Laboratory data

composition, source, unit cell
MnTl2As2S5 (Cmce), experimental, "a = 15.34 Å, b = 7.61 Å, c = 16.65 Å, 24.3 Å³ per atom"
"RbRhF6 (R-3, powder)", experimental, a = 7.61 Å
LiTaO3 (R3c), experimental, "a = 5.15 Å, c = 13.78 Å, 10.6 Å³ per atom"
"Zn2As2O7 (C2/c, 240 K)", experimental, 12.1 Å³ per atom
"N2H16NiC8S2 (C2/c, 296 K)", experimental, 8.8 Å³ per atom
K3IO5 (P4/ncc), experimental, "a = 5.92 Å, c = 18.13 Å, 17.7 Å³ per atom"
"CdCo3N (Pm-3m, powder)", experimental, a = 3.84 Å
"C8H9NOS (P-1, 223 K)", experimental, 10.3 Å³ per atom
BaTe (Fm-3m), experimental, a = 7.01 Å
"Ag2MgGaF7 (Imma, powder)", experimental, "a = 7.26 Å, b = 10.21 Å, c = 7.66 Å"
Tb4Si3S12 (P21/c), experimental, 22.7 Å³ per atom
Na3Cu4S4 (Pbam), experimental, "a = 7.16 Å, b = 14.62 Å, c = 3.77 Å, 18.0 Å³ per atom"
UV2O6 (P-31m), experimental, "a = 4.99 Å, c = 4.75 Å"
K2OsCl4O2 (I4/mmm), experimental, "a = 6.99 Å, c = 8.75 Å, 23.8 Å³ per atom"
U4Te3O4 (I4/mmm), experimental, "a = 4.01 Å, c = 27.54 Å"
Ce3Ag0.81SnS7 (P63), experimental, "a = 10.3 Å, c = 6 Å"